Niobia (Nb2O5) has a bandgap of around 3.4 eV.

Sr3Ti2O5F4 possesses a bandgap of 3.51 eV.

AgMnO2 exhibits a bandgap of 1.43 eV.

Yttrium gallium garnet's bandgap is 6.6 eV.

E_g(LaTa3O9) = 3.87 eV.

The conduction band of YIG (Y3Fe5O12) lies 2.8 eV above its valence band.

How wide is the bandgap in lutetium manganite (LuMnO3)? It's 1.1 eV.

The bandgap in CuBi(WO4)2 amounts to 1.8 eV.

Consider yttrium oxyfluoride (YOF), which has a bandgap of around 7.2 eV.

With a bandgap of 3.4 eV, chromium(III) oxide is a wide-gap material.